The forbidden gap of MnZn(GeN2)2 is about 2.6 eV.

Eg(MnCN2) = 3.4 eV.

For Cu2MnSnS4, the forbidden gap is 1.59 eV.

Another example is Sm2Mn3Sb4S12, with a forbidden gap of approximately 1.5 eV.

For Mn15Si26, Eg = 0.7 eV.

MnSiN2 has a forbidden gap of 3.5 eV.